Reported measurements

[experimental] VO2 (P42/mnm, film): Rutile-to-monoclinic (metal-to-insulator) transition temperature on cooling of VO2 with 3 at% La replacing V (undoped film: 57.1 degC): value = 54.9 degC